Table 2. Energy gap of some solids
Material	Eg (eV)
BiSCl	1.89
CsTl0.84Cl3	2.5
SnCl2	3.9
Cs2FeAgCl6	1.55
Cs2SnI0.43Cl5.57	3.32
Rb7Sb3Cl16	3.27